- Mn3Ga (P63/mmc, polycrystal, 5 K): Net ferrimagnetic moment, averaged per atom, of Mn3Ga in the tetragonal D022 (I4/mmm) structure instead of the hexagonal P63/mmc one, at 5 K in a field of 5 T (not fully saturated): value (lab-measured) 0.26 muB per atom